Consider HgCl₂, which has a forbidden gap of 4.4 eV. It takes approximately 0.7 eV to lift an electron across the forbidden gap of RhTeCl. For Cs2SnCl5.6Br0.4, $E_g$ = 3.87 eV. What is the forbidden gap of LiCl? It is about 9.4 eV.